Table 3. Bandgap of some solids
Material	E_g (eV)
GdNbO₄	4.93
CaFe₂O₄	1.9